LaOs4P12 is a metal (Eg = 0 eV). LaFS0.11Se0.89 is a semiconductor whose band gap is about 2.23 eV. LaFe0.5Mo0.5O3 exhibits a band gap of approximately 2.03 eV. What is the band gap of LaCo2AsN? It has none, as it is a metal. Consider LaH3, which has a band gap of 1.87 eV. For La4Sb3, the band gap is zero. K2La2Ti3O10 is known to have a band gap of 3.6 eV. LaAg has a band gap of 0 eV. It is a metal. What is the band gap of LaTe3? It has none, as it is a metal. Eg(LiLaSiS4) = 3.71 eV.